Iridium diphosphide is a semiconductor whose band gap is approximately 1.1 eV.

CeIrSi3 is a metallic conductor, and has no band gap.

For UIrSi3, the band gap is zero.

Iridium disulphide has a 0.9 eV band gap.

IrW3 is a metal (Eg = 0 eV).

CeIr2Si2 has no band gap: it is a metal.